Band gap
- Y₂InSbO₇: 2.62 eV
- NaCu₂O₂: 2.25 eV
- scandium oxide (Sc₂O₃): 6.0 eV
- La₂MoO₆: 3.65 eV
- La₂O₂SO₄: 5.3 eV
- copper scandium oxide (CuScO₂): 3.5 eV
- Ca₅(PO₄)₂(SiO₄): 5.16 eV
- SmHfO₂N: 2.85 eV
- Lu0.5Tm0.5VO4: 3.66 eV
- neodymium hafnate (Nd₂Hf₂O₇): 5.0 eV